How wide is the bandgap in SnSe0.8Te0.2? It's approximately 0.6 eV.

The accepted value for the bandgap of GaTe0.65Se0.35 is around 1.8 eV.

The bandgap of Ag₈GeTe₆ (0.43 eV) is narrower than that of GST225 (Ge₂Sb₂Te₅) (0.5 eV).

For Cd0.9716Zn0.0284Te, Eg = 1.53 eV.

Cs₂Cd₃Te₄ exhibits a bandgap of around 2.45 eV.